| Crystal | Eg (eV) |
|---|---|
| Cs2SnI3.18Br2.82 | 1.52 |
| C22H18NPCuI | 2.3 |
| Nb3Se12I | 0.2 |
| Bi5O7I | 2.59 |